TiO2 (P42/mnm, film): Magnetic moment per N atom substituting for O in room-temperature ferromagnetic N-doped rutile TiO2 films (approximate; N content not stated in the abstract) | experimental | value 0.9 muB per substituted N atom